Values from experiment

| composition | value [degC], lab-measured |
|---|---|
| VO2 (P42/mnm, film): Metal-insulator transition temperature (rutile to V-V paired monoclinic order) of a VO2 film doped with 1 mol% Ta; it falls as Ta is added, to 47 degC at 3 mol% | 57 |
| Hf (P63/mmc, polycrystal): Monotectoid temperature of Hf-Ta, the lowest to which Ta depresses the hcp-bcc transformation of Hf: bcc with 24 wt% Ta decomposes on cooling into hcp Hf (5.5 wt% Ta) and Ta-rich bcc | 1050 |
| Ti3Al (P63/mmc, polycrystal): Temperature at which Al-rich D019-ordered Ti3Al, coexisting with TiAl, transforms to disordered hcp alpha, with 5.2 at% Nb in the alloy (Ti-45.8Al-5.2Nb); 1137 C without Nb | 1159 |
| AgBr (Fm-3m): Upper critical temperature of the solid miscibility gap in rock-salt Ag1-xNaxBr (Na replacing Ag). The solubility curve is nearly symmetrical about x = 0.506; above this temperature AgBr and NaBr form one solid solution at every x, and below it they separate into Ag-rich and Na-rich phases | 285 |
| CdGeAs2 (I-42d): Temperature above which CdGeAs2 and ZnGeAs2 mix in all proportions (top of the miscibility gap of Cd1-xZnxGeAs2, Zn on the Cd site); below it the solid solution separates into Cd-rich and Zn-rich chalcopyrites | 440 |
| VO2 (P42/mnm, film): Temperature below which metallic rutile VO2 orders into the V-V dimerised monoclinic semiconductor (mean of heating and cooling; transition about 30 °C wide), with 5.9% of V replaced by Ge; raised from 66.3 °C in the undoped film | 93.6 |
| BeO (P42/mnm): Temperature at which wurtzite (alpha) BeO transforms to tetragonal P42/mnm (beta) BeO on heating at ambient pressure; wurtzite is the stable form below it, and the reverse change on cooling comes about 20 degC lower (uncertainty 7 degC) | 2107 |
| Cd (P63/mmc, powder): Order-disorder temperature of hcp Cd with 24.8 at.% of the Cd replaced by Mg: approximate temperature at which the hexagonal MgCd3 (D019) superlattice starts to turn into the disordered hcp solid solution on heating (the two coexist from 65 to 86 °C) | 65 |
| TiH2 (I4/mmm): Temperature of the tetragonal (bct) to cubic (fcc) transition of TiH2 under a pressure of 8.7 GPa; pressure raises it from around room temperature at ambient pressure | 200 |
| CuAu (P4/mmm, polycrystal): Approximate drop in the chemical order-disorder transformation temperatures (L1_0 CuAu I and long-period CuAu II) when 6 at% In is added to equiatomic CuAu; a temperature difference, positive meaning lower than in undoped CuAu | 120 |
| Sr2Ta2O7 (Cmcm, polycrystal): Structural ordering temperature (superlattice or incommensurate modulation, whose electron-diffraction spots vanish on heating) of Sr2(Ta1-xNbx)2O7 with x = 0.1 to 0.9: about 200 degC at every composition, rising continuously with Nb from 170 degC in Sr2Ta2O7 to 215 degC in Sr2Nb2O7 | 200 |
| BaTiO3 (P4mm, polycrystal, 97% dense): Ferroelectric Curie temperature (tetragonal to cubic) with 20% of Ba replaced by Sr, down from 125 degC in undoped BaTiO3 | 74 |
| TiPd (Pmma): Martensite start temperature (cubic B2 to orthorhombic B19, on cooling) with 2 at.% Co in place of Pd (Ti50Pd48Co2), down from 527 degC in undoped TiPd | 478 |
| Co2N (Pnnm, powder): Temperature at which orthorhombic Pnnm (eta-Fe2C-type) Co2N transforms on heating to epsilon-type nitrogen order (the family of the P-31m structure; the abstract names no space group for it). The transition is endothermic, so the epsilon-type phase lies higher in enthalpy than Pnnm | 398 |
| CoAs (Pnma, powder): Approximate temperature above which room-temperature MnP-type CoAs (Pnma) transforms to its high-temperature form (NiAs-type, P63/mmc) at ambient pressure | 950 |
| CsCl (Fm-3m): Temperature of the transition from the CsCl-type (Pm-3m) to the rock-salt (Fm-3m) phase in CsCl with 14 mol% RbCl (±10 °C), lowered from an onset of 471 °C on heating in pure CsCl: Rb stabilises the rock-salt phase | 260 |
| BaTiO3 (Amm2, powder): Temperature of the ferroelectric orthorhombic (Amm2) to ferroelectric tetragonal transition with 10% of Ba replaced by Sr; lower than the 12 degC of undoped BaTiO3 in the same study | -5 |
| CuNi2Sn (Fm-3m, polycrystal): Temperature at which the orthorhombic 2H phase (beta-Cu3Ti type, Pmmn) reverts to the cubic D03 phase (Fm-3m) on heating, in Ni-14Cu-25Sn (at.%), which is much richer in Ni than Ni2CuSn (25 at.% Cu). The alloy is all cubic above it, and the two phases coexist below it | 711 |
| VO2 (P42/mnm, film): Rutile-to-monoclinic (metal-to-insulator) transition temperature on cooling of VO2 with 1 at% La replacing V (undoped film: 57.1 degC) | 52.4 |
| TaRu (P4/mmm): Approximate drop (positive = lower) in the tetragonal-to-monoclinic martensitic transition temperature when half the Ta of TaRu is replaced by Nb (x = 0.5), relative to the end members TaRu and NbRu; a temperature difference | 200 |
| LiTaO3 (R3c): Ferroelectric Curie temperature of undoped congruent (Li-deficient) LiTaO3, the 0 mol% reference of a series in which MgO doping raises it | 625.1 |
| HgS (F-43m, powder): Temperature of the reversible structural transition between zinc-blende metacinnabar (stable above) and cinnabar (P3121, stable below) in pure HgS at about one atmosphere; uncertainty 2 degC | 344 |
| InCuS2 (I-42d): Order-disorder temperature of stoichiometric CuInS2: on heating, chalcopyrite (I-42d, Cu and In ordered) transforms into the sphalerite phase (F-43m, Cu and In random on the cation sites) | 980 |
| BaTiO3 (P4mm, polycrystal, 97% dense): Ferroelectric Curie temperature (tetragonal to cubic) with 10% of Ba replaced by Sr, down from 125 degC in undoped BaTiO3 | 105 |
| LaNbO4 (C2/c, polycrystal, 98% dense): Temperature of the transition from monoclinic fergusonite to tetragonal scheelite in LaNbO4 with 15% of Nb replaced by As (undoped: 495 degC) | 236 |
| VO2 (P42/mnm, film): Metal-semiconductor (rutile-monoclinic) transition temperature of a nanograined VO2 film heavily doped with Si at Si/V = 0.17, 22 degC lower than that of undoped bulk VO2; the lattice site of the Si is not stated, so it is not shown to replace O | 46.1 |
| LiTaO3 (R3c, polycrystal): Ferroelectric Curie temperature of Mg-doped, Li-rich and Ta-deficient LiTaO3 of nominal composition Li1.04Mg0.11Ta0.95O3; higher than the roughly 660 °C quoted for undoped stoichiometric LiTaO3 | 688 |
| LaNbO4 (C2/c, polycrystal): Temperature of the ferroelastic transition from monoclinic fergusonite (below) to tetragonal scheelite (above) in LaNbO4 with 20% of Nb replaced by Sb; about 500 °C without Sb | 191 |
| GaFe3 (Fm-3m, polycrystal): Chemical ordering temperature (approximate), B2 to D03 on cooling at 2 K/min, of Fe3Ga with half of the Ga replaced by Ge (Fe75Ga12.5Ge12.5); the temperature itself, not a shift | 900 |
| Cu3Sn (Pmmn): Temperature at which orthorhombic ε-Cu3Sn (a long-period superstructure of the Pmmn Cu3Ti type) transforms on heating to cubic Fm-3m (D03) γ-Cu3Sn at ambient pressure; the cubic phase is the stable one above it | 676 |